How wide is the band gap in AgBiO3? It's 0.87 eV.

AgInO2 possesses a band gap of 1.92 eV.

Ag2In2SiSe6 (E_g = 1.68 eV) is a semiconductor.

NbAgSe2O7 has a 3.12 eV band gap.

K2Ag2SnSe4 has a band gap of approximately 1.8 eV.

AgBiSeO is a semiconductor with a band gap of 0.95 eV.

Ag2BiO3 is a semiconductor with a band gap of approximately 1.25 eV.

AgBr has a band gap of around 2.6 eV.

KAg3Se2 has a 1.0 eV band gap.

It takes 3.0 eV to lift an electron across the band gap of AgNb0.35Ta0.65O3.